Table 7. Forbidden gap of some solids
Material	Eg (eV)
GdRh3B	0
Gd4GaSbS9	2.41
gadolinium sesquioxide (Gd2O3)	5.3
LaGdCuO4	1.8
gadolinium stannate (Gd2Sn2O7)	4.9
Gd2SO2	4.6